The accepted value for the energy gap of iron(II) niobate (FeNb2O6) is about 2.08 eV.

Lanthanum lutetium oxide possesses an energy gap of 5.6 eV.

Mn4Ta2O9 is characterized by an energy gap of approximately 3.5 eV.

The energy gap in Ba0.6Sr0.4TiO3 amounts to approximately 3.1 eV.

How wide is the energy gap in C30H38N2O2S2? It's about 2.52 eV.

E_g(TiO2 (rutile)) = 3.0 eV.

GdBi2ClO4 possesses an energy gap of approximately 2.34 eV.

The energy gap of LaSbSe2O is 1.0 eV.

PbSbO2I exhibits an energy gap of 2.48 eV.

Lanthanum orthoniobate (LaNbO4) (E_g = 4.35 eV) is a wide-gap material.